Band-gap energy
- Ag2BaGeS4: 2.12 eV
- Ba2GdInSe5: 2.24 eV